{"formula": "GeBi2Te4 (R-3m, at 50 K, by spin-resolved photoemission, on a crystal with Ge and Bi intermixed)", "source": "measured", "band topology": "strong"}
{"formula": "NbAs (I41md, a Weyl semimetal, by angle-resolved photoemission)", "source": "measured", "band topology": "touching"}
{"formula": "BiI (C2/m, at 316 K, by angle-resolved photoemission, on a single crystal)", "source": "measured", "band topology": "weak"}
{"formula": "Bi2Te2Se (R-3m, at 10 to 80 K, by angle-resolved photoemission, on a single crystal)", "source": "measured", "band topology": "strong"}